Table 5. Forbidden gap of some solids
Material	E_g (eV)
Mn₃Ge	0
GeRh	0
YCr₆Ge₆	0
KGaGeSe₄	2.32
ZnEuGeS₄	2.26
CeFe₂Ge₂	0
LaNi₂Ge₂	0
Li0.8Zn0.2Ge1.8Ga0.2N3	3.54
RbBiGeS₄	2.23
Li₂SrGeS₄	3.75